Reported measurements

[experimental] HfO2 (Fm-3m, powder): Enthalpy of the transition of HfO2 from monoclinic (P21/c) to cubic fluorite, H(fluorite) minus H(monoclinic), per mole of HfO2; positive means the monoclinic phase lies lower, here by 32.5 +/- 1.7 kJ/mol. Obtained by extrapolating calorimetric data on cubic yttria-stabilized hafnia to zero yttria with a quadratic fit: value = 32.5 kJ/mol
[experimental] LaAlO3 (R-3c, polycrystal, 95.3% dense): Activation energy of oxygen-ion conduction (hopping of the oxygen vacancies that compensate Ca) in LaAlO3 ceramic with 15% of La replaced by Ca, at 600-900 °C, grain boundaries included: value = 124 kJ/mol